| Crystal | E_g (eV) |
|---|---|
| Lu | 0 |
| Lu3Al5O12 | 7.0 |
| Lu0.5Er0.5VO4 | 3.68 |
| LiLuF4 | 11.0 |
| InMg3 | 0 |
| Mg2PN3 | 5.0 |